Ni3Sn has no bandgap: it is a metal. Going from PbSnF4 to SnO2, the bandgap rises from 3.5 eV to 3.6 eV. The conduction band of Cs2Sn2S6 lies about 2.44 eV above its valence band. UPt2Sn is a metallic conductor, and has no bandgap. With a bandgap of 2.2 eV, SnS2 is a semiconductor.